The valence and conduction bands of BaCu2Ge0.3Sn0.7Se4 are separated by 1.57 eV. U₃Cu₃Sn₄ has no gap: it is a metal.